Bi2Ti4O11 is a wide-gap material whose band gap is 3.24 eV.

Sm2O3 is known to have a band gap of around 5.0 eV.

WO2Cl2 exhibits a band gap of 2.8 eV.

Take the band gap of WO3 to be around 2.7 eV.

What is the band gap of NdInO3? It is around 4.13 eV.

It takes about 4.93 eV to lift an electron across the band gap of DyNbO4.

Nb8Cu2O21 possesses a band gap of 1.65 eV.

E_g(ThTeO) = 1.45 eV.

Y2SiO5 possesses a band gap of 6.69 eV.

The band gap in BaPd(SeO3)2 amounts to 2.15 eV.